HgBr2's band gap is approximately 3.6 eV.

Another example is Cs2AgBr2I, with a band gap of 3.53 eV.

The band gap in Sb4Br2O5 amounts to 3.4 eV.

La3AsS5Br2 is a semiconductor with a band gap of around 2.83 eV.